The accepted value for the bandgap of SnSe is 0.9 eV. For Pb0.83Sn0.17Se, the bandgap is 0.11 eV. $E_g$(TiSnO₃) = 1.82 eV. Ag₈SnSe₆ is characterized by a bandgap of around 0.82 eV. KSnAs is characterized by a bandgap of 0.65 eV. SnS0.4Se1.6 is a semiconductor with a bandgap of about 1.41 eV.